The valence and conduction bands of BiOCl are separated by about 3.22 eV. The bandgap in Gd2O3 amounts to 5.3 eV. Ag2WO4 is a wide-gap material whose bandgap is around 3.21 eV. The accepted value for the bandgap of Zn2In2O5 is 2.9 eV. Ti0.9375V0.0625O2 is known to have a bandgap of 2.91 eV. Take the bandgap of KTa0.5Nb0.5O3 to be about 3.6 eV.